Table 7. Band gap of some solids
Material	$E_g$ (eV)
NbMo6S8	0
Dy2Mo2O7	0.17
LuMo6S8	0
magnesium molybdate (MgMoO4)	4.97